[measured] KCoH20Ru2C4O22 (P21, 293 K): unit cell = 9.70 Å³ per atom
[measured] PtC2O4N3H8Cl2 (P-1, 293 K): unit cell = 10.68 Å³ per atom